Experimental results

Li2CoO2F (Fm-3m) by measurement -> unit cell a = 4.04 Å
Zr3N4 (Pnma, powder) by measurement -> unit cell b = 3.281 Å
Na0.95Li0.05Al0.91Fe0.07Mn0.02AsO4.27H0.27F0.73 (C2/c, 293 K) by measurement -> unit cell a = 6.579 Å, b = 8.507 Å, c = 7.021 Å
NaLaTi2O6 (R-3c, 300 K) by measurement -> unit cell a = 5.48 Å, c = 13.42 Å
C26H12Br4FeO2S12 (P-1, 90 K) by measurement -> unit cell 15.05 Å³ per atom
NdPd2Si2 (I4/mmm, powder) by measurement -> unit cell a = 4.203 Å, c = 9.891 Å
NaCON4H3 (Pmma) by measurement -> unit cell a = 6.45 Å, b = 5.868 Å, c = 5.624 Å, 10.64 Å³ per atom
Fe3C (Pnma, 220 K) by measurement -> unit cell a = 5.084 Å, b = 6.75 Å, c = 4.515 Å, 9.68 Å³ per atom
CsC4O3N2H4Br (P21/c, 293 K) by measurement -> unit cell 14.39 Å³ per atom
Na2Zn2Se3 (C2/c, powder) by measurement -> unit cell a = 15.31 Å, b = 13.67 Å, c = 6.987 Å
Sn0.844Pd2.912Ag0.244 (Pm-3m) by measurement -> unit cell a = 3.984 Å
LiZnSb (P63mc, powder) by measurement -> unit cell a = 4.428 Å, c = 7.154 Å
Cs3Rh2Br9 (P63/mmc, powder, 295 K) by measurement -> unit cell a = 7.462 Å, c = 18.637 Å
ThIn (Pbcm) by measurement -> unit cell a = 10.806 Å, b = 9.954 Å, c = 6.52 Å, 29.22 Å³ per atom
La0.94Sr0.06GaO3 (Pnma) by measurement -> unit cell b = 7.771 Å
Cu2HgSnSe4 (I-42m, powder) by measurement -> unit cell c = 11.418 Å
NdSi2Ni2 (I4/mmm) by measurement -> unit cell a = 4.022 Å, c = 9.598 Å, 15.53 Å³ per atom
Ge0.2Sn0.8Bi6Te10 (R-3m, 300 K) by measurement -> unit cell a = 4.38 Å, c = 102.335 Å
MgGeN2 (Pna21, powder, wurtzite-derived orthorhombic) by measurement -> unit cell a = 5.494 Å, b = 6.611 Å, c = 5.166 Å
KNaThF6 (P-3) by measurement -> unit cell a = 6.307 Å, c = 7.891 Å, 15.10 Å³ per atom
InPd5P (P4/mmm, powder) by measurement -> unit cell a = 3.93 Å, c = 6.927 Å
CeRhIn5 (P4/mmm, tetragonal HoCoGa5 type) by measurement -> unit cell a = 4.653 Å, c = 7.538 Å
SrTl2O4 (Pnma) by measurement -> unit cell a = 10.041 Å, b = 3.401 Å, c = 11.697 Å, 14.27 Å³ per atom
C3H4O (P-1, 301 K) by measurement -> unit cell 9.15 Å³ per atom